Band gap
- FeAs₂: 0.2 eV
- CaNi₂As₂: 0 eV
- Zn₃As₂: 0.93 eV
- AgAsSe₂: 0.9 eV
- OsAsS: 1.3 eV
- Sn₄As₃: 0 eV